potassium pentadecaphosphide (KP15)
Band gap: 1.8 eV

PdPAs
Band gap: 0.45 eV

LaOs4P12
Band gap: 0 eV

In3As1.989P1.011
Band gap: 0.7 eV

cadmium silicon diphosphide
Band gap: 2.2 eV

Cs2InP2S7
Band gap: 3.24 eV

Cs2SnP2Se6
Band gap: 2.06 eV

boron monophosphide (BP)
Band gap: 2.0 eV

Al0.44In0.56P
Band gap: 2.33 eV

Na6Pb3(PS4)4
Band gap: 2.7 eV